Experimental results

- LuFe2 (Fd-3m, 300 K): Magnetic hyperfine field at the nucleus of dilute 181Ta probe atoms (trace amount) in cubic C15 LuFe2 at 300 K; sign as printed, negative by the usual convention meaning opposite to the magnetisation: value (measured) -20.5 T
- Na3Co2SbO6 (C2/m): Magnetic field along b, at 2 K, needed to switch the zero-field antiferromagnetic order to a ferrimagnetic state with about one third of the saturation magnetization: value (measured) 0.52 T
- Fe2O3 (R-3c, film, 15 nm, (0001) face): Average 57Fe magnetic hyperfine field (a measure of the ordered Fe moment) at room temperature in a 15 nm thick (0001) hematite film, antiferromagnetic with spins in the film plane: value (measured) 51.7 T
- YCo2 (Fd-3m): Approximate applied magnetic field at which YCo2 switches from its paramagnetic ground state (no ordered Co moment) to the state with parallel Co moments (metamagnetic transition); a positive field means the ferromagnetic state lies higher in energy at zero field: value (measured) 70 T
- NbFe2 (P63/mmc, polycrystal, 0.1 K): Approximate applied magnetic field (mu0 Hc) that suppresses the spin-density-wave order of stoichiometric NbFe2 at 0.1 K, switching it to a field-polarised paramagnetic state: value (measured) 0.6 T
- HfFe6Ge6 (P6/mmm, powder): Low-temperature hyperfine field at the Fe nucleus in antiferromagnetic HfFe6Ge6 (ferromagnetic Fe planes alternating in sign along c); the measured magnitude is given a negative sign by convention, meaning opposite to the Fe moment: value (measured) -19.8 T
- Na3Co2SbO6 (C2/m): Magnetic field along a, at 2 K, needed to switch the zero-field antiferromagnetic order with k = (1/2, 1/2, 0) to a ferrimagnetic order with k = (1/3, 1/3, 1/3), which has a threefold repeat both within the honeycomb planes and from plane to plane: value (measured) 0.82 T